Na2Cr3As3 has a band gap of 0 eV. It is a metal.

The band gap of As2Se3 is 2.1 eV.

The band gap of BaNi2As2 is 0 eV, as it is metallic.

For TiAs, the band gap is zero.